How wide is the gap in hafnium disulfide? It's approximately 1.96 eV.

Hafnium diselenide is known to have a gap of 1.13 eV.

Another example is HfS1.6Se0.4, with a gap of 1.73 eV.

What is the gap of HfMo2? It has none, as it is a metal.

Hafnium oxide is an insulator. Its gap is 5.8 eV.

Alane (AlH3) has a gap of 3.72 eV.

C8H6Cl2N2 exhibits a gap of approximately 3.8 eV.

For europium(II) hydride (EuH2), $E_g$ = 1.85 eV.

The valence and conduction bands of C4H8N2O3 are separated by approximately 4.95 eV.

The gap in C22H14 (P-1) amounts to around 1.78 eV.